The accepted value for the band gap of NdCrO3 is 3.1 eV.

How wide is the band gap in Nd2Sn2O7? It's 3.5 eV.

The accepted value for the band gap of C7H8N2O2 is about 2.49 eV.

CrFeO3 possesses a band gap of 1.67 eV.

The accepted value for the band gap of CeScO3 is about 2.91 eV.

The accepted value for the band gap of Cu2V2O7 is around 2.2 eV.

The conduction band of Ba2Mg(BO2)6 lies about 6.97 eV above its valence band.

SmTaO4 is a wide-gap material whose band gap is approximately 3.68 eV.

Consider NaNbO3, which has a band gap of 3.4 eV.

ZrW2O8 is a wide-gap material. Its band gap is approximately 4.0 eV.